ZnSnP14 is a semiconductor. Its band gap is 1.6 eV.

Take the band gap of Zn0.83Cd0.17Se to be around 2.49 eV.